Table 3. Band gap of some solids
Material	$E_g$ (eV)
LaFS0.51Se0.49	2.35
Bi7O5F11	4.05